Measured properties

La0.96Sr0.04GaO3 (Pnma) | experimental | unit cell b = 7.771 Å
CaV3O7 (Pnma, 150 K) | experimental | unit cell a = 10.416 Å, b = 10.37 Å, c = 5.289 Å, 12.98 Å³ per atom